The band gap of ZrGeTe is 0 eV, as it is metallic. ZrMo2 is a metal, with no band gap.